Ca3PbN has no band gap: it is a metal.

Consider Si4Al2O2N6, which has a band gap of around 6.2 eV.